Consider Ti0.95Sb0.05O2, which has a band gap of 3.1 eV. Ti3Au has a band gap of 0 eV. It is a metal. Li2Nd2Ti3O10 is characterized by a band gap of about 3.65 eV. Cs2TiBr6's band gap is around 1.8 eV. How wide is the band gap in MgTiO3? It's around 3.7 eV. Ir3Th7 is a metallic conductor, and has no band gap.